formula	elastic constant C14 (experimental) [GPa]
SiO2 (P3121)	-17.97
Cr2O3 (R-3c)	-19
LiNbO3 (R3c, 296 K)	7.99